With a gap of 2.72 eV, CsPbBr0.9Cl2.1 is a semiconductor. CsSnBr₂Cl is a semiconductor whose gap is about 2.1 eV. ScBr₃ is a wide-gap material. Its gap is around 3.5 eV. With a gap of 3.55 eV, Cs2SnCl2.68Br3.32 is a wide-gap material. The accepted value for the gap of SbSBr is 2.22 eV. CsPb2Cl0.93Br4.07 is a wide-gap material. Its gap is 3.88 eV.